Researchers measured Y2SiO5 (C2/c, 295 K) and found that its thermal conductivity is 4.4 W/(m K).
Researchers measured CuBiSCl2 (Cmcm, polycrystal, 97% dense, 300 K) and found that its thermal conductivity is 0.9 W/(m K).
Researchers measured Cs2Pb(ICl)2 (I4/mmm, 300 K) and found that its thermal conductivity is 0.45 W/(m K).
Researchers measured Zn0.67Mg0.33Se (P63mc, 295 K) and found that its thermal conductivity is 2.287 W/(m K).